Values from experiment

According to lab measurements, C (Fd-3m) has a shear modulus of 534 GPa. In the laboratory, ReB2 (P63/mmc, hexagonal ReB2 type, 295 K) shows a shear modulus of 273 GPa. According to lab measurements, SnS (Pnma, at room temperature, from the speeds of sound, on a sintered polycrystal) has a shear modulus of 23 GPa. According to lab measurements, Mo0.869Ti0.120C0.011 (Im-3m, 295 K) has a shear modulus of 110 GPa. According to lab measurements, Ho (P63/mmc) has a shear modulus of 26 GPa. According to lab measurements, NiO (Fm-3m, 298 K) has a shear modulus of 91 GPa. According to lab measurements, BN (F-43m, zincblende) has a shear modulus of 399 GPa. In the laboratory, Nd (P63/mmc, 4-layer polytype) shows a shear modulus of 16 GPa.